copper(I) nitride (Cu3N)
Band-gap energy: 1.75 eV

La5Cu6O4S7
Band-gap energy: 2.0 eV

CeCu2Ge2
Band-gap energy: 0 eV

Cu2BaSnSe4
Band-gap energy: 1.72 eV

Cu2CdGeS2.4Se1.6
Band-gap energy: 1.75 eV

copper pyrovanadate
Band-gap energy: 2.2 eV